Values from experiment

According to lab measurements, Al2Co3Si3O12 (Ia-3d) has a unit cell of a = 11.46 Å, 9.4 Å³ per atom. According to lab measurements, Nb4Pd0.2SiSb2 (I4/mcm, doped, tetragonal defect W5Si3-type, 160 K) has a unit cell of a = 10.4 Å, c = 4.94 Å. In the laboratory, Mg2VO4 (Fd-3m) shows a unit cell of a = 8.39 Å. According to lab measurements, CuInS1.6Se0.4 (I-42d, 300 K) has a unit cell of a = 5.57 Å, c = 11.23 Å.